The accepted value for the energy gap of Cu3PSe4 is 1.35 eV. How wide is the energy gap in CdGa2Se4? It's 2.43 eV. Li5GaSe4 is a wide-gap material whose energy gap is 3.2 eV. With an energy gap of 0.88 eV, Cu3AsSe4 (I-42m) is a semiconductor.